For vanadium dioxide, the band gap is 0.65 eV.

Strontium orthovanadate ($E_g$ = 3.75 eV) is a wide-gap material.

Another example is vanadium oxymonochloride, with a band gap of 2.0 eV.

For vanadium(III) nitride (VN), the band gap is zero.